Measurements on ZrP2O7 (Pa-3) yield a unit cell of a = 8.25 Å, 14.0 Å³ per atom.

By experiment, one obtains for Y2Mo2O7 (Fd-3m) a unit cell of a = 10.23 Å, 12.2 Å³ per atom.

By experiment, one obtains for Ca2Al8PbO15 (Pnma, 296 K) a unit cell of a = 5.37 Å, b = 27.99 Å, c = 8.88 Å, 12.8 Å³ per atom.

Measurements on ZnGeN2 (P63mc) yield a unit cell of a = 3.19 Å, c = 5.17 Å.

Measurements on B6H9C2 (C2/c, 296 K) yield a unit cell of 9.1 Å³ per atom.

By experiment, one obtains for Ga3Fe (P42/mnm) a unit cell of a = 6.26 Å, c = 6.55 Å, 16.1 Å³ per atom.

Measurements on La2AlNiO6 (R-3c, 295 K) yield a unit cell of a = 5.4 Å, c = 13.16 Å.

Measurements on Ca0.8Sr0.2TiO3 (Pnma, 295 K) yield a unit cell of a = 5.45 Å.

Measurements on C5H8O3N2 (P212121, 293 K) yield a unit cell of a = 5.98 Å, b = 9.37 Å, c = 11.38 Å, 8.9 Å³ per atom.

By experiment, one obtains for Nb0.9Ti0.1Se2 (P-3m1) a unit cell of a = 3.48 Å, c = 6.2 Å.

By experiment, one obtains for BaSrTi2O6 (Pm-3m) a unit cell of a = 3.95 Å.

Measurements on Al1.997Fe0.003SiO5 (Pnnm) yield a unit cell of a = 7.79 Å.